In0.7Ga0.3As possesses a band gap of approximately 0.58 eV. As exhibits a band gap of around 0.3 eV. AsPd5 is metallic, so its band gap is 0 eV. The band gap of PtAs2 (0.5 eV) is narrower than that of Pb9As4S15 (1.6 eV). The band gap of OsAsS (1.3 eV) is narrower than that of Hg3AsS4Br (2.43 eV). UAsS has a band gap of 0 eV. It is a metal. Fe2As is a metallic conductor, and has no band gap. K3Ta2AsS11's band gap is 2.21 eV.